BaMn2As2 is a semiconductor whose band gap is approximately 0.86 eV. With a band gap of 2.35 eV, BaSn2S5 is a semiconductor. The conduction band of BaBiSe3 lies around 0.9 eV above its valence band. What is the band gap of Ba3Zn6(TeO6)(Si2O7)2? It is approximately 4.4 eV. The band gap in Cu2BaSnS4 amounts to approximately 1.95 eV. Ba3Ta2Se9's band gap is approximately 1.6 eV.